Table 4. Band gap of some solids
Material	Eg (eV)
lithium gallium nitride (Li3GaN2)	4.15
Fe1.4Ga0.6O3	2.46
Ga0.51In0.49P	1.9
copper gallium sulfide	2.43
In0.4Ga1.6HgSe4	1.99
Zn0.24Ga0.76N0.76O0.24	2.78
UNi2Ga	0
CaGaSi	0
InGaS3	2.73
La3SnGa5O14	4.6